Pr3WO6Cl3
Forbidden gap: 3.34 eV

EuNbO4
Forbidden gap: 4.73 eV

Ba5Ta4O15
Forbidden gap: 3.9 eV

Ca2NiOsO6
Forbidden gap: 0.33 eV